MgY₂S₄ exhibits a band gap of 2.38 eV. The accepted value for the band gap of Xe is around 9.3 eV. The valence and conduction bands of NaBiMo1.5W0.5O8 are separated by approximately 3.13 eV. With a band gap of 3.75 eV, Ba₂La₂Zn(WO₆)₂ is a wide-gap material. What is the band gap of WP₂? It has none, as it is a metal. For WSe₂, the band gap is around 1.2 eV. NiWO₄ possesses a band gap of about 2.97 eV. Tc₃W₂ is a metal (Eg = 0 eV). Cu₂WS₄ is a semiconductor whose band gap is 2.1 eV. Another example is CsNbWO₆, with a band gap of approximately 3.5 eV.